What is the bandgap of thallium indium diselenide (TlInSe2)? It is around 1.21 eV.

PbTl2 is a metal, with no bandgap.

AuTl2 is a metal (Eg = 0 eV).

The bandgap of HgTlS2 (1.28 eV) is narrower than that of Tl2TeBr6 (2.06 eV).

For Tl3NbS4, the bandgap is 2.58 eV.